Experimental results

EuSi (Cmcm, by x-ray absorption, on a single crystal) by measurement -> lanthanide valence 2
EuZn2As2 (P-3m1, at room temperature, by Mössbauer spectroscopy) by measurement -> lanthanide valence 2
CeCrGe3 (P63/mmc, from 5 to 280 K, by x-ray absorption, on a powder) by measurement -> lanthanide valence 3
CeRhSi2 (Cmcm, at 5 K, by x-ray absorption spectroscopy, on a powder) by measurement -> lanthanide valence 3.17
TmTe (Fm-3m, give or take 0.05, at 110 K, by hard x-ray photoemission, on a single crystal) by measurement -> lanthanide valence 2.12